{"formula": "NiO (R-3m, film): Lattice parameter of the cubic rock-salt cell (not hexagonal axes) of NiO with nominally 0.5 at.% Al on Ni sites, against 0.417 nm for the undoped film", "source": "experimental", "value [nm]": 0.416}
{"formula": "Li2O (Fm-3m): Wavelength of the optical absorption band inside the gap of Li2O assigned to the F+ centre (oxygen vacancy holding one electron)", "source": "experimental", "value [nm]": 310}
{"formula": "CrSb (P63/mmc, film, 30 nm): Lattice period along [11-20] (2d110) of an epitaxial CrSb(-1100) film compressed along [11-20] by 1.0% relative to a regular hexagon; bulk value 0.4103 nm. The substrate also holds the in-plane c axis, which is stretched, so the load is biaxial rather than a pure uniaxial stress", "source": "experimental", "value [nm]": 0.4036}
{"formula": "AgBr (Fm-3m): Wavelength of the sub-band-gap excitation resonance of sulfide-doped AgBr at low temperature that preferentially excites the 596 nm emission of sulfur-bound triplet excitons", "source": "experimental", "value [nm]": 496}
{"formula": "FeCo2Si (Fm-3m, film, (110) face): Total magnetically dead thickness of epitaxial Co2FeSi(110) films on sapphire at room temperature, from the fall of the moment with decreasing thickness (marked below 10 nm); a positive value is the thickness of film whose moment is lost, both interfaces and a thermal size effect together", "source": "experimental", "value [nm]": 0.8}
{"formula": "MgMoO4 (C2/m, 295 K): Peak wavelength of the lower-energy Cr3+ d-d absorption band (4A2 to 4T2, a transition within the dopant ion, not a band edge) in MgMoO4 with 0.48 at% Cr on Mg sites, at room temperature, light polarised along the Ng optical axis", "source": "experimental", "value [nm]": 705}
{"formula": "FeCo2Si (Fm-3m, film, (110) face): Magnetically dead thickness assigned to the bottom (sapphire) interface of epitaxial Co2FeSi(110) films, out of 0.8 nm in all at room temperature; a positive value is the thickness of film whose moment is lost, so the mean moment falls as the film is thinned", "source": "experimental", "value [nm]": 0.55}
{"formula": "CrSb (P63/mmc, film, 30 nm): Spacing of the (-1100) planes, along the free film normal, of an epitaxial CrSb film compressed along [11-20] (0.4036 nm against 0.4103 nm in bulk) and stretched along [0001] (0.5634 nm against 0.5463 nm); the bulk a gives 0.3553 nm for this spacing. The load is biaxial rather than a pure uniaxial stress", "source": "experimental", "value [nm]": 0.353}
{"formula": "LiTaO3 (R3c): Wavelength of the optical absorption band assigned to exciting an electron from the Fe2+ dopant level up to the conduction band in Fe-doped congruent LiTaO3 (about 0.02 wt% Fe); a vertical optical transition, not a thermal level depth", "source": "experimental", "value [nm]": 400}
{"formula": "NbRu (P4/mmm, 873 K): Middle lattice parameter (b) of the low-temperature beta'' phase of NbRu at 600 °C, indexed as orthorhombic and reduced to a CsCl-like cell of one formula unit", "source": "experimental", "value [nm]": 0.3081}
{"formula": "LiNbO3 (R3c): Wavelength of the optical absorption peak below the band edge assigned to V3+ ions in V-doped LiNbO3 crystals (0.1-1.0 mol% V; V proposed to be on Li sites up to 0.5 mol% and possibly on Nb sites above)", "source": "experimental", "value [nm]": 420}
{"formula": "TiAl (P4/mmm): In-plane lattice constant of gamma-TiAl holding 2.6 at.% Fe (46.1 at.% Al, 51.3 at.% Ti; the Fe solubility limit at 800 C), for the four-atom face-centred tetragonal cell, whose edge is sqrt(2) times the a of the two-atom P4/mmm cell", "source": "experimental", "value [nm]": 0.3999}
{"formula": "GaAs (F-43m, 298 K): Lattice parameter of GaAs with about 2e18 cm-3 Si, slightly up from 0.565370 nm at 8e16 cm-3 (same as undoped); it falls again above 8e18 cm-3. The crystals are n-type and compensated, with Si on both sites but more on Ga than on As", "source": "experimental", "value [nm]": 0.56538}
{"formula": "W2C (P-31m): Measured lattice constant c of the unchanged trigonal P-31m (epsilon-Fe2N type) form of W2C, the reference for its Pbcn and P-3m1 forms", "source": "experimental", "value [nm]": 0.472}
{"formula": "C (R-3m, powder, along c): Interlayer spacing d002 of graphite with 0.45 at.% substitutional boron (ideal pure graphite 0.3354 nm; the less well graphitised undoped control 0.33654 nm)", "source": "experimental", "value [nm]": 0.33557}
{"formula": "Hf5Ge3 (P63/mcm, polycrystal): Distance from the mixed Hf/V 4d site (14.2% V, averaged over Hf and V) to its six Ge neighbours in Hf5Ge3 with a nominal 3 at.% V, where V replaces Hf rather than Ge", "source": "experimental", "value [nm]": 0.279}